{"formula": "DyNiSn (Pnma, of the Dy moments, in an incommensurate, squared-up pattern, at 1.5 K, by neutron diffraction, on a single crystal, for Dy)", "source": "measured", "magnetic order": "antiferromagnetic"}
{"formula": "BaO3Os (Pm-3m, down to 2 K, by magnetic susceptibility)", "source": "measured", "magnetic order": "none"}